- GdSF (P4/nmm, optical absorption edge): band gap (experimental) 2.53 eV
- Cd0.95Mn0.05Te (F-43m, band-edge photoluminescence (acceptor-bound exciton), 0 K): band gap (experimental) 1.66 eV
- LiGaSe2 (I-42d, powder, diffuse reflectance): band gap (experimental) 3.3 eV
- Cd0.2595Hg0.7405Te (F-43m, two-photon magnetoabsorption, 7 K): band gap (experimental) 0.16 eV